PbBi0.4Sb1.6Te4
Band-gap energy: 0.16 eV

CoTe2
Band-gap energy: 0 eV

Ce2Te3
Band-gap energy: 1.2 eV

Cd0.97Be0.03Te
Band-gap energy: 1.61 eV

RuTe2
Band-gap energy: 0.25 eV

SnTe
Band-gap energy: 0.18 eV